bismuth tellurium bromide
Band-gap energy: 0.62 eV

cesium tribromocuprate(II)
Band-gap energy: 1.8 eV

Cs2NaY0.997Ce0.003Br6
Band-gap energy: 6.16 eV

silver monobromide (AgBr)
Band-gap energy: 2.6 eV